| Compound | Band gap (eV) |
|---|---|
| NdTe2 | 0.48 |
| MoH2Te2O8 | 3.39 |